BaZr0.5Sn0.5O3 is known to have a band gap of 4.2 eV. MgTiO3 is characterized by a band gap of around 3.7 eV. Sr3Ti2O5F4 is a wide-gap material. Its band gap is 3.51 eV. How wide is the band gap in CsTi0.5W1.5O6? It's 3.5 eV. How wide is the band gap in Ti0.9532V0.0468O2? It's 3.12 eV. The band gap in Y2Ir2O7 amounts to 0.4 eV.